Bi₁₂TiO₂₀ is known to have a gap of approximately 3.1 eV. The conduction band of AgIO₄ lies approximately 1.69 eV above its valence band. What is the gap of Bi₂O₂NCN? It is 1.8 eV. Sr₂Ta₂O₇ has a gap of 4.6 eV. Nb₂O₅ has a 3.4 eV gap. FeAgO₂ is characterized by a gap of 1.82 eV. Take the gap of LuFe₂O₄ to be approximately 0.5 eV. CsTi0.5W1.5O6 is a wide-gap material. Its gap is approximately 3.5 eV. Ba₅Nb₄O₁₅ (E_g = 3.8 eV) is a wide-gap material. Fe1.4Ga0.6O3 has a 2.46 eV gap.